| Material | E_g (eV) |
|---|---|
| SrLaCuS3 | 1.86 |
| SrGeOSe2 | 3.16 |
| SrCdSiS4 | 3.61 |
| SrCd2P2 | 1.29 |
| Sr2CaWO6 | 3.6 |
| Sr2SnS3F2 | 3.06 |